YCuTe2 possesses a band gap of approximately 0.6 eV. With a band gap of approximately 0.76 eV, SnSe0.9Te0.1 is a semiconductor. $E_g$(dirubidium telluride (Rb2Te)) = 3.3 eV. It takes 2.0 eV to lift an electron across the band gap of MnZnTe2.